The band gap is 1.07 eV for SrFBiS₂, 4.28 eV for Ba₂InO₃F, 3.2 eV for NbO₂F, 4.05 eV for Bi₇O₅F₁₁, 4.24 eV for C₁₆H₂₂Cl₆F₂N₂Sn, 9.8 eV for LiBaF₃, 2.28 eV for LaS0.254Se0.746F, 8.18 eV for RbBe₂BO₃F₂, 2.23 eV for LaFS0.11Se0.89 and 3.8 eV for U₃F₁₂(H₂O).